CsHfCuSe₃
Band gap: 1.2 eV

Rb₂Cd(SeO₃)₂
Band gap: 4.75 eV

rhodium diselenide (RhSe₂)
Band gap: 0.6 eV

MgGa₂Se₄ (I-4)
Band gap: 2.96 eV